Experimental results

[experimental] I2O4 (P21/c): unit cell = a = 8.483 Å, b = 6.696 Å, c = 8.33 Å
[experimental] V2NiH12C4N8O8 (R-3, 296 K): unit cell = a = 15.963 Å, c = 14.487 Å, 10.15 Å³ per atom